Ba1.724H2.447Cl is characterized by a forbidden gap of around 3.1 eV. For Ba3NaN, the forbidden gap is zero. Ba2Mo15Se19 is a metallic conductor, and has no forbidden gap. Ba2YInTe5 is a semiconductor. Its forbidden gap is 1.36 eV.